Mo2NiB2
Gap: 0 eV

Pb2BO3Br
Gap: 3.33 eV

(K3I)SmB12(GaS4)3
Gap: 2.35 eV

Nb5SiB2
Gap: 0 eV

YRuB2
Gap: 0 eV

LiAlB14
Gap: 1.82 eV

ErIr4B4
Gap: 0 eV

MgAlB4
Gap: 0 eV

Mn5SiB2
Gap: 0 eV

B2LaRh3
Gap: 0 eV